LaMg6Ga6S16 is a semiconductor. Its band gap is 3.0 eV.

AgCdAsS3 is known to have a band gap of around 2.2 eV.